Table 3. Bandgap of some solids
Material	Eg (eV)
Bi2Ir	0
BiPdTe	0
SiBiTe3	0.25
TlBiP2Se6	1.23